With a bandgap of around 2.1 eV, BaPrCuS3 is a semiconductor. NaIn5S8's bandgap is about 2.4 eV. Cysteine has a 4.68 eV bandgap. KAg2PS4 is known to have a bandgap of about 2.92 eV.